NaInS₂ is known to have a band gap of 2.3 eV.

Rb₃Cu₈S₆ is a metal, with no band gap.

The band gap is 2.06 eV in La₂CuSbS₅, against 1.08 eV in SnS.

CoTa₃S₆ has no band gap: it is a metal.

It takes around 1.05 eV to lift an electron across the band gap of PbSnS₃.

E_g(In₆S₇) = 0.64 eV.

CsCuTeS₃ exhibits a band gap of 2.15 eV.

The band gap of AsI₃(S₈)₃ (2.31 eV) is narrower than that of Al₂S₃ (4.1 eV).